Band gap
- BiPO₄ (P21/c): 3.85 eV
- BiSbYO₄Cl: 2.35 eV
- BaBiClO₂: 3.71 eV
- bismuth(III) selenide (Bi₂Se₃): 0.27 eV
- BaZnBi₂: 0 eV
- Bi(SbTe₂)₃: 0.17 eV